| Crystal | Eg (eV) |
|---|---|
| Zn0.97Cd0.03Se | 2.66 |
| Fe2SiSe4 | 0.66 |
| CsHgGdSe3 | 2.54 |
| GeS0.79Se0.21 | 1.49 |